Mo0.8Rh0.2 is metallic, so its band gap is 0 eV.

RhSeCl has a 1.4 eV band gap.

What is the band gap of URhGa? It has none, as it is a metal.

The band gap of CeBRh3 is 0 eV, as it is metallic.

URhSi is a metal (E_g = 0 eV).

RhZr has a band gap of 0 eV. It is a metal.

How wide is the band gap in RhSe3? It's approximately 0.7 eV.

LaRh2As2 has a band gap of 0 eV. It is a metal.

Rh5Y is a metallic conductor, and has no band gap.

What is the band gap of Zr75Rh25? It has none, as it is a metal.